With an energy gap of approximately 0.95 eV, Ba₂FeSbS₅ is a semiconductor.

The energy gap of BaCuSeF (3.0 eV) is narrower than that of LiBa₂GaS₄ (3.54 eV).

Ba₃SiSe₅'s energy gap is around 2.58 eV.

How wide is the energy gap in Ba₂Cr₄GeSe₁₀? It's 0.64 eV.

Barium titanium trisulfide exhibits an energy gap of 0.3 eV.

The conduction band of barium monoxide lies 4.0 eV above its valence band.

Ba₃In₂O₆ possesses an energy gap of 2.8 eV.

Ba1.812H2.618Br exhibits an energy gap of 3.1 eV.

The energy gap of dibarium nitride (Ba₂N) is 0 eV, as it is metallic.